AgTe4Au
Band gap: 0 eV

CsZnErTe3
Band gap: 2.12 eV